CaSn2F6 (P-1) | experimental | unit cell 16.73 Å³ per atom
Cs7Fe4F15 (P21/c) | experimental | unit cell 19.86 Å³ per atom
NaHF2 (R-3m) | experimental | unit cell a = 3.457 Å, c = 13.917 Å, 12.00 Å³ per atom
Ag0.97Au0.03CrSe2 (R3m) | experimental | unit cell a = 3.683 Å, c = 21.243 Å
SeBr (Aea2) | experimental | unit cell a = 14.069 Å, b = 6.744 Å, c = 5.309 Å, 31.48 Å³ per atom
VNbTaTiMo (Im-3m) | experimental | unit cell a = 3.212 Å
BaGaSi (P6/mmm) | experimental | unit cell c = 5.104 Å
Sm9Sb5O5 (P4/n, 296 K) | experimental | unit cell a = 10.034 Å, c = 8.984 Å, 23.80 Å³ per atom